Table 5. Band gap of some solids
Material	E_g (eV)
Hf₂Se₃S	1.35
Cu1.96Zn0.99Ge0.28Si0.74Se4	1.86